Experiments find that SiO2 (P21212) has a unit cell of a = 11.6 Å, b = 11.6 Å, c = 5.2 Å, 14.6 Å³ per atom.

Experiment gives NaSnAs (P63mc, 300 K) a unit cell of a = 4.01 Å, c = 11.77 Å.

Experiment gives CaBHO3 (P21/c) a unit cell of a = 3.57 Å.

Experiments find that Ti2CS (P63/mmc) has a unit cell of a = 3.21 Å, c = 11.2 Å, 12.5 Å³ per atom.

Experiment gives Ag2Te3Mo3O16 (C2, 293 K) a unit cell of c = 7.4 Å.

Experiment gives LaPtSi (I41md, powder, tetragonal, ordered derivative of alpha-ThSi2 type) a unit cell of a = 4.25 Å, c = 14.53 Å.

Experiments find that KNbCu2Se4 (Ama2) has a unit cell of a = 7.64 Å, b = 18.79 Å, c = 5.66 Å, 25.4 Å³ per atom.

Experiments find that Co3Sn1.05In0.95S2 (R-3m) has a unit cell of a = 5.32 Å, c = 13.45 Å.

Experiment gives SnPb3F8 (Fm-3m) a unit cell of a = 5.91 Å.

Experiments find that Nb3Sn (Pm-3n, powder) has a unit cell of a = 5.3 Å.

Experiment gives Rb (Pnma) a unit cell of a = 5.74 Å, b = 4.64 Å, c = 12.38 Å, 82.4 Å³ per atom.

Experiments find that Dy3In2Ga3O12 (Ia-3d, powder, 295 K) has a unit cell of a = 12.59 Å.

Experiment gives CaCo1.86As2 (I4/mmm, 300 K) a unit cell of a = 3.99 Å, c = 10.28 Å.

Experiments find that NaTi2BiO6 (R3c, 295 K) has a unit cell of a = 5.48 Å, c = 13.54 Å.

Experiment gives UCuPO (P4/nmm, 153 K) a unit cell of a = 3.78 Å, c = 8.23 Å, 14.7 Å³ per atom.

Experiments find that KAlSiO4 (P31c) has a unit cell of a = 5.16 Å, c = 8.71 Å, 14.3 Å³ per atom.

Experiments find that TbHg (Pm-3m) has a unit cell of a = 3.68 Å, 24.9 Å³ per atom.

Experiment gives TmCu2Ge2 (I4/mmm) a unit cell of a = 3.99 Å, c = 10.33 Å, 16.5 Å³ per atom.

Experiment gives BiFe0.9Cu0.1O3 (R3c, nanostructure) a unit cell of a = 5.58 Å, c = 13.88 Å.

Experiment gives PH10C6NO5 (P-1, 293 K) a unit cell of 9.3 Å³ per atom.

Experiments find that C6H7ON3 (C2/c, 293 K) has a unit cell of 9.5 Å³ per atom.

Experiment gives Co2P (P-62m) a unit cell of a = 5.74 Å, c = 3.46 Å.

Experiments find that BiPO4 (P3121) has a unit cell of a = 6.97 Å, c = 6.46 Å, 15.1 Å³ per atom.

Experiment gives NpSn3 (Pm-3m) a unit cell of a = 4.63 Å, 24.8 Å³ per atom.